For iron(II) chromite (FeCr2O4), E_g = 2.5 eV. Another example is manganese(II) chromite (MnCr2O4), with a gap of 2.5 eV. With a gap of 1.5 eV, chromium sulfur bromide (CrSBr) is a semiconductor. CuCrSnSe4 possesses a gap of 0.5 eV. Cobalt(II) chromite (CoCr2O4) possesses a gap of about 2.5 eV. With a gap of 1.2 eV, chromium triiodide (CrI3) is a semiconductor.